The conduction band of CuAlBrCl₃ lies 4.39 eV above its valence band.

NaAl₁₁O₁₇ is an insulator with a gap of approximately 6.0 eV.

Al₂Lu is a metal (Eg = 0 eV).

V₃Al has a gap of 0 eV. It is a metal.